Another example is potassium calcium trifluoride (KCaF3), with a band gap of approximately 10.86 eV.

Ca5Sb2(NH)2 (Eg = 1.88 eV) is a semiconductor.